Laboratory data

- NbNiTe5 (Cmcm): unit cell (measured) a = 3.656 Å, b = 13.075 Å, c = 15.111 Å
- CaPt2 (Fd-3m, powder): unit cell (measured) a = 7.629 Å
- YFeCuSi2 (I4/mmm, powder): unit cell (measured) a = 3.949 Å, c = 9.9 Å
- TbSO4F (Pnma, powder): unit cell (measured) a = 8.38 Å, b = 6.986 Å, c = 6.418 Å